| Material | $E_g$ (eV) |
|---|---|
| Sr5Ta4O15 | 4.75 |
| BiOBr0.875I0.125 | 2.0 |
| Sr2Ni0.8Zn0.2TeO6 | 3.76 |
| Cu3LiSn2O6 | 2.2 |
| Sr0.98Ba0.02SnO3 | 3.97 |
| KOs2O6 | 0 |